Measured properties

Fe3.94Ni3.06 (Fm-3m) was studied experimentally, and its elastic constant C11 equals 196 GPa.